Hf₃Ge₂ has no forbidden gap: it is a metal.

Take the forbidden gap of Zn₂GeO₄ to be around 4.68 eV.